Table 4. Band gap of some solids
Material	E_g (eV)
BaNb₂O₆	3.77
Ba₃N	0
BaZrO₃	5.3
Na₂BaSnS₄	3.27
BaIn₂Se₄	2.62
Ba1.724H2.447Cl	3.1
BaIn₂O₄	2.8
Cu₂BaSiSe₄	2.62
Ba(CuSe)₂	1.63
Ba₄In₈Sb₁₆	0.1